For La₃WO₆Cl₃, Eg = 3.84 eV.

How wide is the energy gap in Mg₂YVO₆? It's around 2.9 eV.